Reported measurements

- H2C4O3 (P212121, 130 K): unit cell (experimental) a = 5.332 Å, b = 7.032 Å, c = 11.02 Å, 11.48 Å³ per atom
- NaZr2AgF11 (P-1): unit cell (experimental) 14.99 Å³ per atom
- CoH7C3NO6 (P63, 110 K): unit cell (experimental) a = 12.587 Å, c = 8.224 Å, 10.45 Å³ per atom
- Ba2MgOsO6 (Fm-3m, powder, 295 K): unit cell (experimental) a = 8.076 Å
- BaFe2As0.42P1.58 (I4/mmm, 10 K): unit cell (experimental) c = 12.505 Å
- ZnF2 (P42/mnm, rutile): unit cell (experimental) a = 4.704 Å, c = 3.134 Å
- NaGaO2 (Pna21): unit cell (experimental) a = 5.498 Å, b = 7.206 Å, c = 5.298 Å, 13.12 Å³ per atom
- Hf2Ga3 (Fdd2): unit cell (experimental) a = 9.402 Å, b = 13.63 Å, c = 5.472 Å, 17.53 Å³ per atom
- Ti2PbC (P63/mmc, powder): unit cell (experimental) a = 3.2 Å
- SrCuO2 (Cmcm, orthorhombic, zigzag Cu-O chains): unit cell (experimental) a = 3.574 Å, b = 16.332 Å, c = 3.911 Å
- BaPS3 (P21/c, 298 K): unit cell (experimental) a = 6.746 Å
- BaHo2ZnO5 (Pnma): unit cell (experimental) a = 12.348 Å, b = 5.715 Å, c = 7.074 Å, 13.87 Å³ per atom
- CsTmZnSe3 (Cmcm, 153 K): unit cell (experimental) a = 4.104 Å, b = 15.825 Å, c = 10.818 Å, 29.27 Å³ per atom
- LaN (Fm-3m, rocksalt (NaCl)): unit cell (experimental) a = 5.293 Å
- K6Co2O5 (P42/mnm, 293 K): unit cell (experimental) a = 6.612 Å, c = 11.844 Å, 19.91 Å³ per atom
- Al1.977Fe0.028Si0.995O5 (Pnma, 300 K): unit cell (experimental) c = 7.49 Å
- Ni2P2O7 (P21/c): unit cell (experimental) a = 4.475 Å, c = 5.212 Å
- C7H5ClNO (P-1, 296 K): unit cell (experimental) 10.95 Å³ per atom
- GdNiAl (P-62m, polycrystal): unit cell (experimental) a = 7.013 Å, c = 3.914 Å
- K2SO3 (P-3m1): unit cell (experimental) a = 5.915 Å, c = 6.968 Å
- NaTaO3 (Pnma): unit cell (experimental) a = 5.494 Å, b = 7.751 Å, c = 5.513 Å, 11.74 Å³ per atom
- BaMg2P2 (P-3m1, powder): unit cell (experimental) c = 7.58 Å
- AsS (P21/c, 293 K): unit cell (experimental) 25.15 Å³ per atom
- KMnP (P4/nmm, powder, 12 K): unit cell (experimental) a = 4.235 Å
- Fe4O5 (Cmcm, orthorhombic, N=3 member): unit cell (experimental) a = 2.891 Å, b = 9.802 Å, c = 12.58 Å
- KTbH2C2SO9 (P21/c, 173 K): unit cell (experimental) 12.00 Å³ per atom
- La2Pd3Ge5 (Ibam, powder, U2Co3Si5-type orthorhombic): unit cell (experimental) a = 10.186 Å, b = 12.223 Å, c = 6.182 Å
- NdCuSe2 (P21/c): unit cell (experimental) 21.81 Å³ per atom
- C12H28N2O4Pd (P-1, 293 K): unit cell (experimental) 9.41 Å³ per atom
- Ag2Te (P21/c, 297 K): unit cell (experimental) 22.56 Å³ per atom
- MgH2C2O4 (P21/c, 196 K): unit cell (experimental) 15.16 Å³ per atom
- LaBi2ClO4 (P4/mmm, powder): unit cell (experimental) a = 3.955 Å, c = 9.127 Å